The conduction band of CuAlBrCl3 lies 4.39 eV above its valence band. For Y3Al5O12, Eg = 6.5 eV.